Experimental results

formula	unit cell (experimental)
Sc0.93V0.07N0.87O0.10 (Fm-3m, film, in the basal plane)	a = 4.472 Å
YTaO4 (P2/c)	12.21 Å³ per atom
CaMn6.7Co0.3O12 (Im-3, 295 K)	a = 7.364 Å
TbInCu2 (Fm-3m)	a = 6.616 Å, 18.10 Å³ per atom
NpCl3 (P63/m)	a = 7.405 Å, c = 4.273 Å, 25.36 Å³ per atom
YH6S2NO9 (P21/c, 296 K)	10.08 Å³ per atom
MoH16C6S4N2 (P-1, 293 K)	11.08 Å³ per atom
AsS (C2/c)	a = 9.958 Å, b = 9.311 Å, c = 8.867 Å